In2O3 (R-3c, nanostructure, diffuse reflectance) by measurement -> band gap 2.95 eV
ZnP2 (P43212, indirect gap) by measurement -> band gap 2.1 eV